BiPdTe is a metal, with no bandgap.

UPdSn has a bandgap of 0 eV. It is a metal.

AsPd2 is a metal, with no bandgap.

The bandgap in Zn3Pb3TeP2O14 amounts to approximately 4.9 eV.

The bandgap in lead dioxide (PbO2) amounts to 1.7 eV.

Another example is lead chloride fluoride (PbClF), with a bandgap of around 5.2 eV.

Going from Pb5Sb8S17 to PbGa4S7, the bandgap rises from 1.5 eV to 3.08 eV.

For Cs4PbI6, the bandgap is around 3.38 eV.

$E_g$(RbPb2Br5) = 3.51 eV.